Values from experiment

Researchers measured Ti5Si3 (P63/mcm) and found that its shear modulus is 96 GPa.
When MgAl2O4 (Fd-3m, 294 K) is measured, the shear modulus is 106 GPa.
When ZnSb (Pbca, 300 K) is measured, the shear modulus is 32.16 GPa.
Researchers measured TaV2 (Im-3m, 295 K) and found that its shear modulus is 52.9 GPa.
When Lu3Al5O12 (Ia-3d) is measured, the shear modulus is 115 GPa.
When SrCuSb (P63/mmc, polycrystal, 99% dense, 295 K) is measured, the shear modulus is 35 GPa.
When LiH (Fm-3m) is measured, the shear modulus is 36 GPa.
Researchers measured HfO2 (P21/c, powder) and found that its shear modulus is 109.2 GPa.
When TaSi2 (P6222) is measured, the shear modulus is 151 GPa.
When Fe0.91Ni0.09 (Im-3m, 300 K) is measured, the shear modulus is 69 GPa.
When KNaNb2O6 (Amm2) is measured, the shear modulus is 47.2 GPa.
Researchers measured V (Im-3m, polycrystal, 295 K) and found that its shear modulus is 46.9 GPa.
Researchers measured MgSiN2 (Pna21, powder) and found that its shear modulus is 113 GPa.
Researchers measured Pu (C2/m, not extrapolated to zero temperature, by resonant ultrasound spectroscopy, on a polycrystal) and found that its shear modulus is 18.2 GPa.
Researchers measured Ti0.456Mo0.536C0.008 (Im-3m, 295 K) and found that its shear modulus is 59.3 GPa.
Researchers measured KBr (Fm-3m) and found that its shear modulus is 7.85 GPa.
When Si0.949Al0.051O1.984H0.019 (P42/mnm) is measured, the shear modulus is 213 GPa.
When Sc2O3 (Ia-3) is measured, the shear modulus is 90.52 GPa.
Researchers measured Pu (P21/m, polycrystal, 18.36 K) and found that its shear modulus is 58.91 GPa.
Researchers measured Gd2Zr2O7 (Fd-3m, powder) and found that its shear modulus is 80 GPa.
When Sb2Te3 (R-3m, polycrystal, 300 K) is measured, the shear modulus is 18 GPa.
Researchers measured TiC (Fm-3m) and found that its shear modulus is 182 GPa.
When SrO (Fm-3m) is measured, the shear modulus is 58.7 GPa.
When Tb (P63/mmc) is measured, the shear modulus is 22.4 GPa.
Researchers measured Y3Al5O12 (Ia-3d, 295 K) and found that its shear modulus is 114 GPa.
Researchers measured Mg2SiO4 (Imma, polycrystal, 295 K) and found that its shear modulus is 113.9 GPa.
When SrTiO3 (Pm-3m) is measured, the shear modulus is 112.8 GPa.
Researchers measured Y0.98Ca0.02CrO3 (Pnma, 295 K) and found that its shear modulus is 105.9 GPa.
When CaSnO3 (Pnma, powder) is measured, the shear modulus is 88 GPa.
Researchers measured Mg1.81Fe0.19SiO4H0.024 (Imma, wadsleyite, 300 K) and found that its shear modulus is 104 GPa.
Researchers measured Ru (P63/mmc) and found that its shear modulus is 191.1 GPa.
Researchers measured ZrFe2 (Fd-3m) and found that its shear modulus is 75.6 GPa.